What is the band gap of Ti₅S? It has none, as it is a metal. It takes 3.3 eV to lift an electron across the band gap of BaBi₄Ti₄O₁₅. ZnTiO₃'s band gap is around 3.1 eV. It takes about 3.21 eV to lift an electron across the band gap of Ti0.995V0.005O2. K₂Cu₂ThS₄ is a semiconductor whose band gap is 2.17 eV. ThPS has a band gap of 0 eV. It is a metal.